| Crystal | Eg (eV) |
|---|---|
| Mo2GaC | 0 |
| C8Cs | 0 |
| Li2CO3 | 7.5 |
| WC | 0 |
| Ta2AlC | 0 |
| B4C | 2.09 |
| C28H20F4N6 | 0.81 |
| ThC2 | 0 |
| Y2C | 0 |
| Y2C2Cl2 | 0 |